Measured properties

Task: give the experimental result for DyFeO3 (Pnma, powder, orthorhombic perovskite).
Answer: magnetic order antiferromagnetic

Task: give the experimental result for MnRuAs (P-62m, of the Mn moments, for Mn).
Answer: magnetic order ferromagnetic

Task: give the experimental result for Lu2Ir2O7 (Fd-3m, powder, pyrochlore, 1.5 K).
Answer: magnetic order antiferromagnetic

Task: give the experimental result for Mn3B2O6 (Pnnm, on a powder).
Answer: magnetic order antiferromagnetic

Q: What magnetic order has been measured for NdRhIn5 (P4/mmm, tetragonal HoCoGa5 type, 1.6 K)?
A: antiferromagnetic.

Task: give the experimental result for MnGaGe (P4/nmm, at 4.2 K, by magnetic measurements).
Answer: magnetic order ferromagnetic

Q: What magnetic order has been measured for CeRhAs (Pnma, of the Ce moments, for Ce)?
A: none.

Q: What magnetic order has been measured for SmRh2Si2 (I4/mmm, tetragonal ThCr2Si2-type)?
A: antiferromagnetic.

Task: give the experimental result for Dy2S3 (Pnma, at low temperature).
Answer: magnetic order antiferromagnetic

Q: What magnetic order has been measured for UMnO4 (Imma, of the Mn moments, at low temperature, for Mn)?
A: antiferromagnetic.

Task: give the experimental result for TbFeAsO (P4/nmm, of the Fe moments, a spin-density wave, from the resistivity, at low temperature, for Fe).
Answer: magnetic order antiferromagnetic

Task: give the experimental result for BaCo2As2 (I4/mmm, down to 1.8 K, from the magnetic susceptibility, on single crystals).
Answer: magnetic order none

Task: give the experimental result for CsCo2Se2 (I4/mmm, in an A-type pattern, at 10 K, by neutron diffraction, on a single crystal).
Answer: magnetic order antiferromagnetic

Task: give the experimental result for EuGeAu (Imm2, by magnetic susceptibility, at low temperature).
Answer: magnetic order ferromagnetic

Task: give the experimental result for Cu2MnSiS4 (Pmn21, of the Mn moments, at 2 K, by neutron diffraction, on a powder, for Mn).
Answer: magnetic order antiferromagnetic

Task: give the experimental result for Ba3PrRu2O9 (P63/mmc, of the Pr moments, by magnetic susceptibility and specific heat, at low temperature, for Pr).
Answer: magnetic order antiferromagnetic